Laboratory data

formula & method & value [%] \\
\hline
CrPS4 (C2/m, powder, 37 K): Approximate relative contraction (a sharp dip; positive means shorter) of the Cr-Cr distance d2 (the J2 bond of the chains along b) at the 37 K transition between A-type antiferromagnet and paramagnet & experiment & 0.13 \\
Pd (Fm-3m, surface, (100) face, fcc, 150 K): change of first interlayer spacing d12 relative to bulk spacing, clean surface & experiment & 0.2 \\
V2Zn2O7 (C2/c, powder): Drop in volume per formula unit when alpha-Zn2V2O7 (C2/c) transforms to the monoclinic high-pressure phase assigned to C2/m (beta type), near 0.7 GPa at room temperature (positive means the high-pressure phase is smaller) & experiment & 7 \\
AlNi (Pm-3m, (110) face): Inward relaxation of the top-layer Ni rows on the clean NiAl(110) surface, as a percentage of the bulk (110) layer spacing (positive means contracted toward the bulk) & experiment & 4 \\
GaN (P63mc, film): Approximate share of implanted Te atoms that sit on Ga lattice sites (slightly displaced from them) in as-implanted wurtzite GaN with a peak Te concentration of 0.2 at.%; no Te was seen substituting on N sites, and annealing at 900 degC lowered the substitutional share & experiment & 70 \\
Ru (P63/mmc, surface, (001) face, hcp): delta d1, first interlayer relaxation from earlier SXRD study & experiment & -2.4 \\
Bi2Ir2O7 (Fd-3m, film, 20 nm): Approximate elongation along [111] (positive is tensile) of a Bi2Ir2O7 film under biaxial in-plane compression from a YSZ(111) substrate, not a uniaxial stress: out-of-plane d222 is 2.99 A against about 2.98 A in bulk. The amount of in-plane compression is not stated & experiment & 0.3 \\
Pd (Fm-3m, surface, (100) face, fcc, 150 K): change of first interlayer spacing d12 relative to bulk spacing, 1 ML H in fourfold hollow sites, p(1x1) & experiment & 4.7 \\
Rh (Fm-3m, film): Approximate relative increase (positive = larger) of Co's orbital-to-spin ratio <Lz>/<Sz> in sputtered Co/Rh (001) multilayers as the Rh layers thicken from 0 to 4 Å (Co and Rh layers not stated to be equally thick) & experiment & 10 \\
Al (Fm-3m): Relative change in atomic volume of Al on going from hcp to bcc at the transition, about 360-380 GPa (negative means bcc is denser) & experiment & -0.8 \\
SnSe (Fm-3m, surface, (111) face, rock-salt): change of d12 relative to bulk layer spacing, Sn-terminated, best fit to LEED I-V & experiment & -6.2 \\
AlNi3 (Pm-3m): Share of Fe atoms that sit on Ni sites (the rest on Al sites) in Ni75Al20Fe5, where 5 at.% Fe is added in place of Al rather than Ni & experiment & 23 \\
NbCo2 (Fd-3m, powder): Total vacancy concentration (vacancies per atom) in Co-deficient C15 NbCo2 (33.8 at.% Nb) quenched from 1000 °C, taken as (X-ray density minus bulk density)/bulk density, so positive means vacancies; zero within the accuracy of about 0.08%, so the Co deficit is taken up by Nb antisite atoms and not by Co vacancies & experiment & 0 \\
RbFe(MoO4)2 (P-3m1, powder): Approximate drop in volume per formula unit (positive means shrinkage) when applied pressure (all-round compression, not uniaxial stress) turns the trigonal crystal into the monoclinic C2/c phase at room temperature & experiment & 2.6 \\
Pt (Fm-3m): Size misfit of Au in Pt, (1/a)(da/dc) with c the Au atomic fraction, in percent, from pure Pt and Pt with 5 at.% Au; positive means the lattice expands & experiment & 3.12 \\
GeTe (R3m, powder): Approximate total relative increase of the hexagonal a lattice constant on warming from 25 K to 300 K in rhombohedral GeTe with 50% of the Te replaced by Se; the same figure is reported for 0% and 20% Se, so Se hardly changes the in-plane expansion & experiment & 0.4 \\
SrTi0.99Nb0.01O3 (Pm-3m, surface, (100) face, cubic perovskite): SrO termination, change of interlayer distance d23, percent of bulk lattice constant & experiment & 1 \\
Mn3SnC (Pm-3m, powder, 273 K): Relative jump of the cubic lattice constant, delta a / a, at the first-order magnetic transition (273 K); positive means the ferrimagnetic phase is larger than the paramagnetic phase & experiment & 0.09 \\
Ar (Fm-3m, 81.3 K): Approximate excess (positive = hcp is greater) of c13 in hcp argon with 6.5% O2 at 81.3 K over the value got by converting pure fcc argon's elastic constants to hcp axes; the other constants agree within error, and the excess may come from either the structure or the O2 & experiment & 8 \\
Ba(FeAs)2 (I4/mmm, film, 295 K): Approximate relative change of the a lattice constant at room temperature as La replaces Ba, over the range from 0 to 44% La (negative means contraction) & experiment & -0.3 \\
Li (Im-3m, 298 K): Size of the volume change (a contraction, given as a magnitude) when bcc Li transforms to fcc under compression near 7.5 GPa at 298 K & experiment & 0.16 \\
CdTe (F-43m): Amount by which the Zn-Te bond around Zn in CdTe is shorter than the bulk Cd-Te bond (positive means shorter); it stays slightly longer than in pure ZnTe & experiment & 5 \\